NaBi(WO₄)₂
Band gap: 3.47 eV

Bi₂Mo₃O₁₂
Band gap: 2.88 eV

Bi₄Ti₃O₁₂
Band gap: 3.1 eV

BiCuSeO
Band gap: 0.8 eV